Reported measurements

## In2Se3 (P61, powder): Slope d(c/a)/dp of the hexagonal axial ratio of gamma-In2Se3 under hydrostatic pressure (not biaxial strain), linear fit up to about 3 GPa at room temperature, uncertainty 0.005 per GPa, with c/a = 2.73 at zero pressure. Negative means c shrinks proportionally faster than a on compression
Measured results
value: -0.029 1/GPa

## AgGaSe2 (I-42d, along a): Linear compressibility of the a axis of AgGaSe2 for hydrostatic pressure (not biaxial strain), -(1/a) da/dP at zero pressure, derived from inelastic neutron scattering data; positive means a shrinks as pressure rises
Measured results
value: 0.0047 1/GPa

## InN (P63mc, film, 295 K): Relative increase of the electron effective mass with hydrostatic pressure, d ln m*/dp, from a linear fit below 6 GPa, in wurtzite InN with 1.6e19 electrons per cm3 (positive: mass rises on compression; uncertainty 0.01 per GPa)
Measured results
value: 0.031 1/GPa

## Ti2SnC (P63/mmc, powder, 295 K): Initial slope of the relative in-plane lattice constant a/a0 with quasi-hydrostatic pressure (not biaxial strain): linear term of a quadratic fit up to 49 GPa, whose quadratic term is +7.2e-6 per GPa squared; negative means a shrinks under compression
Measured results
value: -0.0017 1/GPa